The band gap is 0 eV for UGa2, 2.89 eV for Zn0.07Ga0.93N0.93O0.07, 0.43 eV for Ca5Ga2Sb6, 3.1 eV for Li0.1Zn0.9Ge1.1Ga0.9N3, 2.52 eV for Zn0.25Mn0.75Ga2Se4, 0.55 eV for In0.14Ga0.86Sb, 0.35 eV for FeGa2.466Al0.534, 0 eV for Mo8Ga41, 0.72 eV for Ga0.5In0.5As and 1.9 eV for Ga1.04In0.96P2.